La₂MnNiO₆ is a semiconductor with a band gap of 1.4 eV. MnHg is a metallic conductor, and has no band gap. The band gap of copper manganese antimonide is 0 eV, as it is metallic. Mg0.457Mn0.543SiN2 (Eg = 3.6 eV) is a wide-gap material. The conduction band of Lu₂NiMnO₆ lies 1.56 eV above its valence band. Mn₅SiB₂ has no band gap: it is a metal.